Band gap
- Cd₂P₂Se₆: 2.28 eV
- SnP₂S₆: 2.3 eV
- ZnGeP₂: 2.2 eV
- YRu₄P₁₂: 0 eV
- Pb₃P₂S₈: 2.4 eV
- Pb₂P₂Se₆: 1.88 eV
- MnPSe₃: 2.27 eV
- Rb₂InP₂S₇: 3.23 eV
- ZnSnP₁₄: 1.6 eV
- GaInP₂: 1.9 eV